The band gap is 4.9 eV for BaZr0.999Bi0.001O3, 0 eV for Ga₃Zr₅, 0 eV for Zr₃Pb, 4.06 eV for Li₂ZrTeO₆, 0 eV for Ru₂Zr and 0 eV for ZrMo₂.